Laboratory data

composition, source, field gradient asymmetry
"SrSO4 (Pnma, give or take 0.1, by solid-state NMR, for S)", experimental, 0.84
"Ag2CrO4 (Pnma, at 295 K, by nuclear magnetic resonance, for Cr)", experimental, 0.28
"BaCrO4 (Pnma, at room temperature, by nuclear magnetic resonance, on a powder, for Cr)", experimental, 0.16
"Te (P3121, at 4.2 K, by Mössbauer spectroscopy, on a single crystal, for Te)", experimental, 0.64